Values from experiment

formula, source, value [muB]
"CoGeO3 (C2/c): Size of the ordered moment (spin plus orbital) per Co atom on the Co2 site in the field-induced 1/3-plateau state of monoclinic CoGeO3 (6.5 T along c, every third plane of Co chains reversed, k = (1,1/3,0))", measured, 4.24